Reported measurements

Measurements on C8H9 (P-1, 293 K) yield a unit cell of 8.89 Å³ per atom.
Measurements on Mg2Ge (Fm-3m) yield a unit cell of a = 6.385 Å.
Measurements on In4Bi2S9 (P21/m) yield a unit cell of 23.40 Å³ per atom.
Measurements on RhSn3 (I41/acd) yield a unit cell of a = 6.324 Å, c = 34.12 Å.
Measurements on KBa3Ca4V7Cu3O28 (P63mc) yield a unit cell of a = 11.16 Å, c = 12.428 Å, 14.57 Å³ per atom.
By experiment, one obtains for C10H9NO4 (P-1, 291 K) a unit cell of 9.54 Å³ per atom.
By experiment, one obtains for C10H9NO3 (P-1, 150 K) a unit cell of 9.70 Å³ per atom.
Measurements on K3TbSi3H2O10 (Pnma, 180 K) yield a unit cell of a = 13.21 Å, b = 13.543 Å, c = 5.907 Å, 13.91 Å³ per atom.
By experiment, one obtains for C2H2O3N4 (P21/c, 250 K) a unit cell of 10.39 Å³ per atom.
Measurements on Li2PtO3 (C2/m) yield a unit cell of c = 5.111 Å.
By experiment, one obtains for CsGaSe2 (C2/c, powder, 293 K) a unit cell of c = 6.17 Å.
By experiment, one obtains for Ni2Mo3C0.52N0.48 (P4132) a unit cell of a = 6.645 Å.
By experiment, one obtains for Rb2U2Cr2O17 (P21/c, 296 K) a unit cell of 18.07 Å³ per atom.
Measurements on Na6Be8O11 (P-1) yield a unit cell of 10.64 Å³ per atom.
Measurements on V4Cu3S8 (Cm) yield a unit cell of 16.02 Å³ per atom.
Measurements on Na4Si23 (Pm-3n, 200 K) yield a unit cell of a = 10.197 Å, 19.64 Å³ per atom.